| Compound | E_g (eV) |
|---|---|
| Pb9Sb22S42 | 1.48 |
| PbHg3Ti4O12 | 2.12 |
| Pb0.97Sn0.03Se | 0.24 |
| Pb5S2I6 | 1.8 |
| Rb4Pb(PSe4)2 | 2.22 |
| RbPb2Cl5 | 4.83 |
| PbTb2Te4 | 0.49 |
| PbBi2Nb2O9 | 2.88 |
| Zn3Pb3TeV2O14 | 3.68 |
| Pb3.0SBr1.2I2.8 | 2.26 |